As measured, CsNa2Li4B7O14 (P-1, 296 K) is found to have a unit cell of 10.89 Å³ per atom.
As measured, BaGd2Te4 (Pnma) is found to have a unit cell of a = 13.692 Å, b = 4.482 Å, c = 16.26 Å, 35.64 Å³ per atom.
HCN (P21/c, 153 K) was studied experimentally, and its unit cell equals 10.32 Å³ per atom.
As measured, Mg0.55Cd0.45Te (P63mc) is found to have a unit cell of a = 4.554 Å, c = 7.438 Å.
LaNi4Cu (P6/mmm) was studied experimentally, and its unit cell equals a = 5.033 Å, c = 4.007 Å.
Ta2Se8I (I422, powder) was studied experimentally, and its unit cell equals a = 9.555 Å, c = 12.797 Å.
As measured, H5C3N2O2 (P-1, 150 K) is found to have a unit cell of 9.47 Å³ per atom.
NpSe (Fm-3m, 300 K) was studied experimentally, and its unit cell equals a = 5.804 Å.
C4H6O3N4 (P21/c, 232 K) was studied experimentally, and its unit cell equals 8.92 Å³ per atom.
As measured, SrAg6O4 (Pnna) is found to have a unit cell of a = 6.518 Å, b = 12.416 Å, c = 8.909 Å, 16.39 Å³ per atom.
As measured, GaI3O9 (P63, 290 K) is found to have a unit cell of a = 9.092 Å, c = 5.286 Å, 14.56 Å³ per atom.
SrPd2Si2 (I4/mmm) was studied experimentally, and its unit cell equals a = 4.31 Å.
LiOsF6 (R-3, powder, 299 K) was studied experimentally, and its unit cell equals a = 5.106 Å, c = 13.611 Å.
As measured, CrFeCoNi (Fm-3m) is found to have a unit cell of a = 3.575 Å.
As measured, FeCoSi (Pnma, powder) is found to have a unit cell of a = 4.942 Å, b = 3.776 Å, c = 7.172 Å.
EuH4S2NO8 (P21/c, 296 K) was studied experimentally, and its unit cell equals 10.51 Å³ per atom.
As measured, Ca0.9Sr0.1TiGeO5 (P21/c, 298 K) is found to have a unit cell of b = 8.908 Å.
Ba2PuPaO6 (Fm-3m, powder) was studied experimentally, and its unit cell equals a = 8.748 Å.
As measured, PtI4 (Pbca) is found to have a unit cell of a = 6.9 Å, b = 12.9 Å, c = 15.64 Å, 34.80 Å³ per atom.
ThH2SO6 (Pnma, 100 K) was studied experimentally, and its unit cell equals a = 11.684 Å, b = 6.047 Å, c = 7.047 Å, 12.45 Å³ per atom.
NdAuGa3 (I4/mmm) was studied experimentally, and its unit cell equals a = 4.289 Å, c = 10.726 Å.
Cs2TiCl6 (Fm-3m, powder) was studied experimentally, and its unit cell equals a = 10.235 Å.
As measured, C9H6O3W (P21/m, 208 K) is found to have a unit cell of 11.76 Å³ per atom.
As measured, YSi2Ir2 (P4/nmm, 293 K) is found to have a unit cell of a = 4.072 Å, c = 9.72 Å, 16.12 Å³ per atom.